How wide is the band gap in Ca2NiOsO6? It's about 0.33 eV.

Ni3Al is metallic, so its band gap is 0 eV.